By experiment, one obtains for KB6H6 (Fm-3) a unit cell of a = 10.63 Å, 11.5 Å³ per atom. By experiment, one obtains for C7H8HgI2N4 (P21/m, powder, monoclinic 1D coordination chain, 298 K) a unit cell of a = 9.12 Å, b = 9.43 Å, c = 8.41 Å. By experiment, one obtains for BaTiO3 (P4mm, film, 540 nm) a unit cell of a = 4 Å, c = 4.05 Å. Measurements on Ba2SiS4 (Pnma, powder) yield a unit cell of a = 8.93 Å, b = 6.79 Å, c = 12.02 Å. By experiment, one obtains for CsAlSiO4 (Pna21) a unit cell of a = 8.88 Å, b = 9.41 Å, c = 5.43 Å, 16.2 Å³ per atom. By experiment, one obtains for K3Bi2P3O12 (C2/c, 293 K) a unit cell of 14.4 Å³ per atom. By experiment, one obtains for Ba1.25Sr0.75ZnWO6 (Fm-3m) a unit cell of a = 8.06 Å. Measurements on TaFe1.826V0.174 (P63/mmc) yield a unit cell of a = 4.85 Å, c = 7.9 Å. Measurements on Mo4.193Cr0.807SiB2 (I4/mcm) yield a unit cell of a = 5.94 Å, c = 11.02 Å. By experiment, one obtains for CaFeSi2O6 (C2/c, 298 K) a unit cell of 11.3 Å³ per atom. By experiment, one obtains for V0.80Al0.20 (Im-3m) a unit cell of a = 3.05 Å. Measurements on Ca2Mg5Si8H2O24 (C2/m) yield a unit cell of 11.0 Å³ per atom. Measurements on Mg0.982Mn0.018O2H2 (P-3m1) yield a unit cell of a = 3.15 Å, c = 4.78 Å. Measurements on Cd0.99Al0.01O (Fm-3m, film) yield a unit cell of a = 4.69 Å. By experiment, one obtains for Mg2BO3F (Pnma) a unit cell of a = 9.33 Å, b = 3.1 Å, c = 9.39 Å, 9.7 Å³ per atom. Measurements on NdP5O14 (P21/c, 260 K) yield a unit cell of 12.8 Å³ per atom.